formula, source, unit cell
PrCu0.52In1.48 (P63/mmc), experimental, "a = 4.802 Å, c = 7.592 Å"
"H7C6N3 (P21/c, 173 K)", experimental, 9.64 Å³ per atom